Eg(Li2B4O7) = 10.1 eV. The band gap in LaCl3 amounts to 7.0 eV. LaSF is a semiconductor whose band gap is 2.8 eV. The conduction band of KLaGeS4 lies around 3.4 eV above its valence band. LaGdCuO4 is a semiconductor whose band gap is approximately 1.8 eV. With a band gap of about 2.06 eV, La2CuSbS5 is a semiconductor.